Measured properties

[experimental] TcSi (P213): unit cell = a = 4.75 Å
[experimental] Hg3N2O8 (Pbca): unit cell = a = 6.99 Å, b = 13.57 Å, c = 15.43 Å, 14.1 Å³ per atom
[experimental] LuNiAl4Ge2 (R-3m, polycrystal): unit cell = a = 4.06 Å, c = 30.59 Å
[experimental] BaMnF4 (Cmc21): unit cell = a = 4.22 Å